Table 1. Band gap of some solids
Material	E_g (eV)
CuAlBrCl3	4.39
ZnCu1.6Ag0.4SnSe4	0.95
CuLaPbS3	1.5
SrCuSF	3.1
Sr3Sc2Cu2S2O5	3.14
EuCuAs	0
CuNbN2	1.3
Cu2CdGeS4	2.05
Ba2SrSc2Cu2S2O5	3.12
Rb4CuSb2Cl12	0.9